Table 3. Band gap of some solids
Material	Eg (eV)
YbPd2Si2	0
SiSe2	2.4
NaAlSi	0
Ca5(PO4)2(SiO4)	5.16
Gd2SiO5	5.95
SrZnSiSe4	1.93